Consider magnesium silicon diphosphide, which has a bandgap of about 2.03 eV. Li2MgSnSe4 has a bandgap of approximately 2.62 eV. MgSrSnSe4 is known to have a bandgap of 1.8 eV. The bandgap of dimagnesium silicide (Mg2Si) (0.78 eV) is narrower than that of BaMg3SiN4 (4.0 eV). Eu(MgBi)2 is a narrow-gap material. Its bandgap is approximately 0.3 eV. Going from Cd0.56Mg0.44Se to caesium magnesium chloride (CsMgCl3), the bandgap rises from 2.7 eV to 8.5 eV. The bandgap of MgAlB4 is 0 eV, as it is metallic. It takes around 2.26 eV to lift an electron across the bandgap of MgY6Si2S14.